## Ni3V2O8 (Cmce, give or take 2, along b, from the magnetic susceptibility, on a single crystal)
Lab-measured results
Curie-Weiss temperature: -20 K

## NdRh3B (Pm-3m, from the magnetic susceptibility, on a polycrystal)
Lab-measured results
Curie-Weiss temperature: 3 K

## Cr2F5 (C2/c, from the magnetic susceptibility)
Lab-measured results
Curie-Weiss temperature: -95 K

## EuPtAs (I41md, along c, from a Curie–Weiss fit of susceptibility, on a single crystal)
Lab-measured results
Curie-Weiss temperature: -4.7 K

## Ag2Ge2Pr (I4/mmm, along c, with the field along [001], from the magnetic susceptibility, on a single crystal)
Lab-measured results
Curie-Weiss temperature: -16 K

## Y2NiMnO6 (P21/c, by magnetic susceptibility, on a polycrystal)
Lab-measured results
Curie-Weiss temperature: 84 K

## NaCr(SiO3)2 (C2/c, from the magnetic susceptibility, on a polycrystal)
Lab-measured results
Curie-Weiss temperature: -0.25 K

## FeAl2O4 (Fd-3m, from the magnetic susceptibility, on a polycrystal)
Lab-measured results
Curie-Weiss temperature: -120 K

## Ba2YRuO6 (Fm-3m)
Lab-measured results
Curie-Weiss temperature: -571 K

## HgCr2S4 (Fd-3m, by magnetic susceptibility, on polycrystals and single crystals)
Lab-measured results
Curie-Weiss temperature: 140 K

## KRuO4 (I41/a, from the magnetic susceptibility, on a powder)
Lab-measured results
Curie-Weiss temperature: -77 K

## TbGeRh (Pnma, from a Curie–Weiss fit, on a polycrystal)
Lab-measured results
Curie-Weiss temperature: -19 K

## Lu(Fe2Ge)2 (P42/mnm, from the magnetic susceptibility, on a polycrystal)
Lab-measured results
Curie-Weiss temperature: -90 K

## EuAuSb (P63/mmc, in the basal plane, from the magnetic susceptibility, on a single crystal)
Lab-measured results
Curie-Weiss temperature: -1.5 K